Reported measurements

compound, source, net moment [μB per formula unit]
"MnCr2O4 (Fd-3m, roughly, in a non-collinear spiral order, at 5 K, from magnetisation curves, on a powder)", experimental, 1.1